The accepted value for the band gap of ZnGeGaN3 is 3.03 eV. Li3Ge3Se6's band gap is 2.08 eV. What is the band gap of YGe? It has none, as it is a metal. For Ca3Al2Ge3O12, $E_g$ = 6.0 eV. For BaAlGe, the band gap is zero. UGe2 has a band gap of 0 eV. It is a metal. Mo3Ge is metallic, so its band gap is 0 eV. CeTiGe is metallic, so its band gap is 0 eV. The band gap of Cu0.635Ga0.62Ge0.375S2 is 2.29 eV. V3Ge is a metallic conductor, and has no band gap.